How wide is the bandgap in Ca2.5Sr0.5Ti2O7? It's 3.9 eV. The accepted value for the bandgap of La₂Sn₂O₇ is around 4.5 eV. With a bandgap of about 2.0 eV, TbO₂ is a semiconductor. Bi0.5Y0.5VO4 has a bandgap of approximately 2.7 eV. Consider Zn0.4Mg0.6WO4, which has a bandgap of approximately 4.76 eV. The bandgap of CsHgNCl₂O₃ is around 3.1 eV.